For SnPbO₃, the band gap is 2.8 eV. The band gap is 1.8 eV in Pb₅S₂I₆, against 1.5 eV in AgPbSbS₃. SnTe(PbSe)₄ is a narrow-gap material whose band gap is approximately 0.14 eV.